The band gap is 0.22 eV for SrPd3O4, 1.86 eV for Sr2GaO3CuSe, 4.0 eV for strontium pyroantimonate and 0 eV for SrPdGe3.